Band gap
- CuBiSCl₂: 1.44 eV
- CuZn: 0 eV